compound	value (lab-measured) [eV]
La2Fe2S2O3 (I4/mmm, polycrystal): Activation energy gap from resistivity (ln rho against 1/T) of the real Mott insulator, whose Fe moments order antiferromagnetically on cooling; an approximate transport value, not an optical gap or a change on ordering	0.24